Y2Fe14B is a metal (E_g = 0 eV).

Diiron trioxide (E_g = 2.2 eV) is a semiconductor.

It takes about 2.5 eV to lift an electron across the bandgap of iron(II) chromite.

The accepted value for the bandgap of iron disilicide (FeSi2) is 0.85 eV.

For FeSi4P4, E_g = 1.18 eV.

Iron digermanide (FeGe2) is a metallic conductor, and has no bandgap.

What is the bandgap of Bi3Fe? It has none, as it is a metal.

The bandgap of FeTi is 0 eV, as it is metallic.

It takes 0.32 eV to lift an electron across the bandgap of iron tetraphosphide (FeP4).

The bandgap of Fe2SiSe4 is approximately 0.66 eV.